Values from experiment

formula, source, unit cell
"BaFZnAs (P4/nmm, powder, tetragonal ZrCuSiAs-type, 300 K)", measured, "a = 4.238 Å, c = 9.528 Å"
"Pr2Ir3Sb4 (Pnma, orthorhombic Pr2Ir3Sb4 type, Pnma setting, 300 K)", measured, "a = 16.13 Å, b = 4.549 Å, c = 10.941 Å"
"GdPdBi (F-43m, powder, 300 K)", measured, a = 6.691 Å
"V3As (Pm-3n, powder)", measured, a = 4.75 Å
"CuCN7H (P212121, 293 K)", measured, "a = 6.735 Å, b = 7.509 Å, c = 9.682 Å, 12.24 Å³ per atom"
"Li2C2O3N10H8 (P-1, 100 K)", measured, 9.37 Å³ per atom
"EuInNi5 (R-3m, 293 K)", measured, "a = 4.896 Å, c = 29.751 Å, 14.70 Å³ per atom"
"CoH15C5N3Cl3 (P212121, 293 K)", measured, "a = 6.699 Å, b = 9.057 Å, c = 17.702 Å, 9.94 Å³ per atom"